{"formula": "SrRuO3 (Pnma, orthorhombic distorted perovskite (GdFeO3 type))", "source": "measured", "saturation moment per atom [μB]": 0.28}
{"formula": "HfMnP (Pnma, orthorhombic TiNiSi-type, 2 K)", "source": "measured", "saturation moment per atom [μB]": 0.6667}
{"formula": "Co2MnSi (Fm-3m, L2_1 full Heusler, 4 K)", "source": "measured", "saturation moment per atom [μB]": 1.268}
{"formula": "FeCo2Si (Fm-3m)", "source": "measured", "saturation moment per atom [μB]": 1.468}
{"formula": "UIr (P21, 2 K)", "source": "measured", "saturation moment per atom [μB]": 0.246}
{"formula": "FeMn4SiB2 (I4/mcm, polycrystal, 5 K)", "source": "measured", "saturation moment per atom [μB]": 0.8759}
{"formula": "CrO2 (P42/mnm, film, 5 K)", "source": "measured", "saturation moment per atom [μB]": 0.6617}
{"formula": "Fe2MnSn (P63/mmc, polycrystal, 10 K)", "source": "measured", "saturation moment per atom [μB]": 1.468}